| Crystal | Band gap (eV) |
|---|---|
| SrAuSi3 | 0 |
| SrNb2O6 | 4.18 |
| Sr2FeNbO6 | 2.06 |
| Sr3V2O8 | 3.75 |
| Sr0.95Ti0.995Cu0.005O3 | 3.3 |
| Sr2F2Bi0.667S2 | 1.85 |